The energy gap is 0 eV for MgZn5 and 3.2 eV for calcium magnesium nitride (CaMg2N2).